The energy gap is 2.96 eV for Pb0.1Cd0.9I2, 2.71 eV for InI3 (P21/c), 2.3 eV for TlPbI3 and 0.2 eV for Nb3Se12I.